K₂Cd(SeO₃)₂ exhibits an energy gap of approximately 4.77 eV. With an energy gap of 1.0 eV, Ca₂CdAs₂ is a semiconductor.